Measured properties

## ZrMo2 (Fd-3m, on a polycrystal)
Measured results
longitudinal speed of sound: 5.73 km/s

## LiF (Fm-3m)
Measured results
longitudinal speed of sound: 7.32 km/s

## Ti0.73Nb0.27 (Im-3m, beta (bcc))
Measured results
longitudinal speed of sound: 5.315 km/s